The gap is 1.94 eV for SrNdCuS₃ and 0.6 eV for AgSb0.3Bi2.7S5.